MnO is a wide-gap material with a bandgap of 3.6 eV.

NiMnSb has a bandgap of 0 eV. It is a metal.

BiMn2O5's bandgap is 1.2 eV.

Y2NiMnO6 has a bandgap of about 1.68 eV.

E_g(YMn2O5) = 1.21 eV.

What is the bandgap of Mn2V2O7? It is 1.75 eV.